The accepted value for the band gap of In₄S₅ is 0.9 eV.

HfS1.6Se0.4 is a semiconductor. Its band gap is 1.73 eV.

Going from Li₄P₂S₆ to Y₂O₂S, the band gap rises from 3.74 eV to 4.7 eV.

Sc₂S₃ exhibits a band gap of about 2.8 eV.

Cu₂BaSnSe₃S is known to have a band gap of about 1.55 eV.

The valence and conduction bands of BaCoSO are separated by about 1.3 eV.

Cs₂InP₂S₇ is a wide-gap material whose band gap is approximately 3.24 eV.

MnAs₃H₄S₆N is a semiconductor. Its band gap is 2.08 eV.

What is the band gap of CuS₂? It has none, as it is a metal.